The bandgap is 2.5 eV for Pb2.2Sn0.8O4 and 0 eV for lanthanum tristannide.